Bandgap
- Ni₃TeO₆: 2.6 eV
- LaNi₂: 0 eV
- NiMn: 0 eV
- Li0.016Ni0.984O: 3.85 eV
- NbNi₂Ga: 0 eV
- BiNi: 0 eV